Table 1. Band gap of some solids
Material	$E_g$ (eV)
Ga2O3 (β)	4.85
ScGa3	0
CuGaSe0.75Te1.25	1.44
UIrGa	0
In1.2Ga0.8HgSe4	1.79
GaInO3	3.3